The band gap is 0 eV for Sc, 3.49 eV for ScVO4, 4.74 eV for PrScO3, 0 eV for PdSc, 3.94 eV for ScV0.3P0.7O4, 0 eV for ScAs, 0 eV for Ru2Sc, 3.0 eV for Mg(ScS2)2, 2.3 eV for Mg(ScSe2)2 and 0 eV for Co4Sc5Si10.